EuCo2Si2
Band gap: 0 eV

Co3Si
Band gap: 0 eV

cobalt(II) chloride (CoCl2)
Band gap: 3.35 eV

Co3Sn2S2
Band gap: 0 eV

KCo2As2
Band gap: 0 eV

Mn2CoGa
Band gap: 0 eV